CuAuSe4
Band gap: 0.52 eV

UAu2Si2
Band gap: 0 eV

EuAuSb
Band gap: 0 eV

Rb2Au2I6
Band gap: 1.11 eV